Nd₄InSbS₉ has a 2.12 eV band gap.

For U₂Pd₂In, the band gap is zero.

CsInSe₂ is a semiconductor with a band gap of 2.81 eV.

The band gap in Sr₂TaInO₆ amounts to about 3.84 eV.